| Material | Bandgap (eV) |
|---|---|
| Cs2FeAgCl6 | 1.55 |
| Fe2SiS4 | 1.54 |
| FeGa2.466Al0.534 | 0.35 |
| LaBiFe2O6 | 2.17 |
| Cs2NaFeCl6 | 2.07 |
| Bi2Fe4O9 | 2.1 |